[measured] Ti7Nb3C7N3 (Fm-3m): Young's modulus = 480 GPa
[measured] Ti3AlCN (P63/mmc, 300 K): Young's modulus = 330 GPa
[measured] TaV2 (Im-3m, 295 K): Young's modulus = 143.8 GPa
[measured] NbCrO4 (P42/mnm): Young's modulus = 253 GPa
[measured] Os (P63/mmc): Young's modulus = 675.2 GPa
[measured] LiCoO2 (R-3m): Young's modulus = 191 GPa
[measured] BaBi1.98Sm0.02Nb2O9 (I4/mmm): Young's modulus = 119.5 GPa
[measured] La2Zr2O7 (Fd-3m, polycrystal, 95.5% dense): Young's modulus = 236.2 GPa
[measured] Ta3.05Ti4.95O0.02 (Im-3m): Young's modulus = 67 GPa
[measured] Ti0.924Sn0.022Mo0.054 (Im-3m, bcc beta, 300 K): Young's modulus = 85 GPa
[measured] Pu0.9764Ga0.0236 (Fm-3m, 299.9 K): Young's modulus = 41.76 GPa
[measured] ReB2 (P63/mmc, hexagonal ReB2 type, 295 K): Young's modulus = 661 GPa